Band gap
- Bi2W2O9: 3.0 eV
- Sr2TaInO6: 3.84 eV
- Bi2FeCrO6: 1.5 eV
- V4O7: 0.15 eV
- HgSO4: 4.13 eV
- Ti0.995V0.005O2: 3.21 eV